CaFeOS has a bandgap of 1.43 eV. The conduction band of Ba₂FeSbS₅ lies around 0.95 eV above its valence band. Consider CaFeSeO (Pnma), which has a bandgap of 1.83 eV. The conduction band of bismuth iron chromium oxide lies 1.5 eV above its valence band.